Band gap
- CsZnLaTe3: 2.12 eV
- CdLa2S4: 2.6 eV
- LaBrC: 0 eV
- La3Sn5: 0 eV
- La4As3: 0 eV
- LaRu2P2: 0 eV